The conduction band of Sr2ZnGe2O7 lies around 4.31 eV above its valence band.

UCu2Ge2 is a metal, with no forbidden gap.

For Sm(FeGe)2, the forbidden gap is zero.

LuGe2 has a forbidden gap of 0 eV. It is a metal.

Another example is Cd4GeSe6, with a forbidden gap of approximately 1.77 eV.

Magnesium metagermanate is characterized by a forbidden gap of around 5.68 eV.

For Ge(SeO3)2, $E_g$ = 5.27 eV.

Mg2Ge0.8Si0.2 is a semiconductor with a forbidden gap of 0.71 eV.

The conduction band of Ga4Pb4GeS12 lies about 2.35 eV above its valence band.

How wide is the forbidden gap in CuLa3GeSe7? It's about 2.0 eV.